Band gap
- Ga0.8In1.2Se3: 2.19 eV
- InCuSeS: 1.2 eV
- Li2MgSnSe4: 2.62 eV
- In2Se3 (R3m): 1.35 eV
- CsHgYSe3: 2.54 eV
- Sr3Ge2O4Se3: 2.96 eV
- K2Mg0.5Zn2.5Se4: 3.06 eV
- Tl2Sn(AsSe3)2: 1.08 eV
- Ag6HgSiSe6: 1.0 eV
- AgGaSiSe4: 2.63 eV